CrAs (Pnma, powder, 4 K): Ordered Cr moment in helimagnetic CrAs compressed by 0.88 GPa of hydrostatic pressure (not biaxial strain), at 4 K; 1.724 muB at ambient pressure by measurement -> value 1 muB